Table 5. Band gap of some solids
Material	$E_g$ (eV)
Y₂S₃	2.58
CeS	0
C₂H₈CdI₂N₄S₂	3.83
Ce₂S₃	2.0
Pb0.975Na0.025Se0.5S0.25Te0.25	0.28
Ag₃CuS₂	1.05
P₂Pd₃S₈	2.12
BaBiBS₄	2.34
BaHf0.176Zr0.824S3	1.88
Cu₃GdS₃	1.62